Yb(MnSb)₂
Bandgap: 0.4 eV

lithium manganese(III,IV) oxide
Bandgap: 1.2 eV

elemental manganese
Bandgap: 0 eV

Co₂MnSi
Bandgap: 0 eV

Na₂MnGe₂Se₆
Bandgap: 1.93 eV

Mn₃Ge
Bandgap: 0 eV